$E_g$(Fe0.17ZrSe2) = 0.43 eV.

The band gap of ZrAs is 0 eV, as it is metallic.

Zr5Pt3 has a band gap of 0 eV. It is a metal.

ZrB has no band gap: it is a metal.

ZrMo2 has a band gap of 0 eV. It is a metal.

What is the band gap of ZrSSe? It is approximately 1.46 eV.

Another example is Zn5In2S8, with a band gap of 2.84 eV.

Consider Zn0.95Mg0.05O, which has a band gap of about 3.26 eV.

$E_g$(ZnS2) = 2.7 eV.

Zn3P2's band gap is around 1.5 eV.